Cu2BaSnSeS3 has a 1.8 eV band gap. Cu0.645Ga0.615Ge0.38S2 has a wider band gap (2.28 eV) than K2Cu2Sn2Se6 (1.04 eV). Consider EuScCuS3, which has a band gap of about 1.63 eV. CuAl0.5Ga0.5O2 is a semiconductor with a band gap of 2.84 eV. Take the band gap of CuInGeSe4 to be 1.26 eV.